NbNi2Al is a metal, with no bandgap. With a bandgap of about 0.15 eV, HoNiSb is a narrow-gap material. The bandgap of LaNi2P2 is 0 eV, as it is metallic. The bandgap of cerium nickel borocarbide is 0 eV, as it is metallic.